Values from experiment

As measured, Li3As (Fm-3m, powder) is found to have a unit cell of a = 6.214 Å. Ce3CoGaS7 (P63, powder) was studied experimentally, and its unit cell equals c = 6.011 Å. PrGa3Cu (I4mm, 293 K) was studied experimentally, and its unit cell equals a = 4.209 Å, c = 10.489 Å, 18.58 Å³ per atom. As measured, AgBiS1.5Se0.5 (Fm-3m, 298 K) is found to have a unit cell of a = 5.701 Å. C9H10N5O5Zn (C2/c, 291 K) was studied experimentally, and its unit cell equals 10.25 Å³ per atom. La16Au3Al10 (P-62m, hexagonal La16Al13 type, Au/Al mixing) was studied experimentally, and its unit cell equals a = 9.111 Å, c = 11.153 Å. As measured, Ba4Ag3Ge20 (Pm-3n) is found to have a unit cell of a = 10.84 Å, 23.59 Å³ per atom. As measured, NaCrS2 (R-3m) is found to have a unit cell of c = 19.485 Å.